NiCl2 is known to have an energy gap of approximately 4.7 eV. CsPb2Cl1.77Br3.23's energy gap is 3.91 eV. Hg3Se2Cl2 is known to have an energy gap of about 3.2 eV. Eg(CaCl2) = 10.5 eV.